What is the band gap of Pm? It has none, as it is a metal. How wide is the band gap in PdS2? It's about 0.7 eV. Pd17Se15 is metallic, so its band gap is 0 eV. K2PdC2 is characterized by a band gap of 2.55 eV. What is the band gap of PdRhO2? It has none, as it is a metal. Pd2ZrIn is a metallic conductor, and has no band gap. PdSb has a band gap of 0 eV. It is a metal. Pd5P2 is a metallic conductor, and has no band gap. What is the band gap of SrPd2Sb2? It has none, as it is a metal. PdCrO2 has no band gap: it is a metal.